In3GaAs4 (F-43m, photoluminescence, 13 K) | experimental | band gap 0.57 eV
Cu1.92Zn0.98Ge0.18Si0.85Se4 (Pc, diffuse reflectance) | experimental | band gap 1.95 eV
P2Pd3S8 (P-3m1) | experimental | band gap 2.2 eV
CdTe (F-43m, film, zincblende, UV-Vis absorption) | experimental | band gap 1.48 eV
MgO (Fm-3m, rock salt) | experimental | band gap 7.83 eV
Al0.81In0.19N (P63mc, polarised optical transmission, in the basal plane) | experimental | band gap 4.34 eV
BaLa2ZnO5 (I4/mcm, powder, diffuse reflectance) | experimental | band gap 4.7 eV
Sr2Ni0.94Mg0.06WO6 (I4/m, UV-vis diffuse reflectance) | experimental | band gap 3.24 eV
CuSCN (R3m, powder, beta, hexagonal (rhombohedral), UV-visible absorption) | experimental | band gap 3.6 eV
CuCSN (R3m, 3-layer polytype, film, optical absorption edge) | experimental | band gap 3.97 eV
Cu2.03Zn1.04Ge0.66Si0.31Se4 (I-4, diffuse reflectance) | experimental | band gap 1.47 eV
Nb2O5 (Pbam, powder, orthorhombic T-phase, UV-vis spectroscopy) | experimental | band gap 3.42 eV
CdSe (P63mc, film, optical absorption) | experimental | band gap 1.79 eV
Ba3In2Cu2S2O5 (I4/mmm, powder, diffuse reflectance) | experimental | band gap 1.8 eV
Ga3SbP2 (F-43m, spectroscopic ellipsometry) | experimental | band gap 1.7 eV
Mg1.7Na0.01Zn1.25Sb2 (P-3m1, FTIR optical absorption edge, 295 K) | experimental | band gap 0.16 eV
FeSi (P213, electrical transport) | experimental | band gap 0.06 eV
CdHgC4(SN)4 (I-4) | experimental | band gap 3.27 eV
Cd0.245Hg0.755Te (F-43m, two-photon magnetoabsorption, 7 K) | experimental | band gap 0.14 eV
ZnO (P63mc, powder, diffuse reflectance) | experimental | band gap 3.16 eV
PbS (Fm-3m, at 4.2 K, by infrared absorption spectroscopy, on a natural sample) | experimental | band gap 0.29 eV
Zn0.84Mg0.16O (P63mc, film, spectroscopic ellipsometry) | experimental | band gap 3.43 eV
NiO (Fm-3m, rocksalt (cubic)) | experimental | band gap 4.3 eV
CdTe (F-43m, zinc blende, photoreflectance, 300 K) | experimental | band gap 1.5 eV